The bandgap in SiAs amounts to approximately 1.45 eV. With a bandgap of approximately 1.2 eV, IrSi3As3 is a semiconductor.